The band gap is 4.2 eV for BaZr0.5Sn0.5O3, 0 eV for Mn3SnC, 1.87 eV for CsSnCl0.3Br2.7, 1.17 eV for Tl2Sn2S5, 0 eV for SbSn, 2.0 eV for SiSn2S4, 0 eV for Cu6Sn5, 1.8 eV for MgSrSnSe4, 2.38 eV for Ba2SnS5 and 0 eV for Sn7Ru3.